Tl₃AsS₄
Forbidden gap: 1.8 eV

PtS₂
Forbidden gap: 0.95 eV

CeTmS₃
Forbidden gap: 1.3 eV

Zn₃In₂S₆
Forbidden gap: 2.81 eV